SnI2 is a semiconductor. Its band gap is approximately 2.4 eV. The accepted value for the band gap of EuCu2SnSe4 is 1.55 eV. Cs2SnCl2.97Br3.03 is a wide-gap material with a band gap of 3.59 eV. With a band gap of around 0.16 eV, Pb0.93Sn0.07Te is a narrow-gap material. For CaSnN2, $E_g$ = 2.3 eV. For Sn2SbS1.8Se0.2I3, the band gap is 1.6 eV. Take the band gap of Sr2SnS3F2 to be 3.06 eV. The band gap of BaSnS2 is around 2.4 eV. Consider CuSnCrS4, which has a band gap of 0.9 eV. The valence and conduction bands of Ca2SnS4 are separated by approximately 2.32 eV.